Cd is a metallic conductor, and has no bandgap.

The bandgap in Cd₄HgTe₅ amounts to approximately 1.05 eV.

Cd0.95Be0.05Te (Eg = 1.64 eV) is a semiconductor.

The valence and conduction bands of EuCdGeS₄ are separated by 2.5 eV.

The bandgap is 2.5 eV in Zn0.07Cd0.93S, against 0.2 eV in Cd0.277Hg0.723Te.

How wide is the bandgap in Cd(SbO₃)₂? It's 3.48 eV.

For CdAs₂, the bandgap is around 1.0 eV.

The bandgap of CdIn₂S₄ is around 2.28 eV.

What is the bandgap of Cs₂Cd₃Te₄? It is approximately 2.45 eV.